Laboratory data

When Zr1.12Ir0.98Sb0.90 (F-43m, 97% dense, 300 K) is measured, the thermal conductivity is 9.5 W/(m K).

When CuInTe2 (I-42d, 300 K) is measured, the thermal conductivity is 5.4 W/(m K).

When CaTiO3 (Pnma, 295 K) is measured, the thermal conductivity is 4 W/(m K).

When Bi2Se3 (R-3m, roughly, in the basal plane, the lattice's part, at room temperature, on a bulk sample) is measured, the thermal conductivity is 1.63 W/(m K).